Table 9. Gap of some solids
Material	E_g (eV)
YFe2SiC	0
C14H8S2	3.25
MoC0.5	0
MnC2(SN)2	4.2
CaMg2AlN3	3.54
Ca3Pd4Bi8	0